Band gap
- MgAlB4: 0 eV
- URuAl: 0 eV
- Si4Al2O2N6: 6.2 eV
- Ni3Al: 0 eV